Reported measurements

| formula | value [muB per Co atom], lab-measured |
|---|---|
| Pd (Fm-3m): Total ferromagnetic saturation moment per Co atom, including the moment induced on Pd, in Pd with 0.1 at.% Co | 10.8 |